The band gap is 0.4 eV for OsP₄, 0 eV for NbPS, 4.24 eV for ScV0.1P0.9O4, 0.3 eV for CeOs₄P₁₂, 3.0 eV for K₄GeP₄S₁₂ and 1.74 eV for Cd₂P₃I.